Sr2ScO3F exhibits a band gap of 5.38 eV. The band gap in Cs2NaScI6 amounts to about 3.1 eV.